Table 5. Band-gap energy of some solids
Material	Eg (eV)
Ag5Zn8	0
Zn	0
Ce2Zn17	0
ZnSc2Se4	1.35
Zn2BHO4	5.33
Cd0.9Zn0.1Te	1.57
Zn2GeO4	4.68
Cu1.96Zn0.99Ge0.28Si0.74Se4	1.86
ZnCu1.6Ag0.4SnSe4	0.95
BaZnGeSe4	2.46